What is the band gap of cobalt diarsenide? It is about 0.35 eV.

Vanadium monoarsenide (VAs) has a band gap of 0 eV. It is a metal.

Zinc silicon diarsenide exhibits a band gap of around 1.7 eV.

Take the band gap of Ca5As2(NH)2 to be 2.01 eV.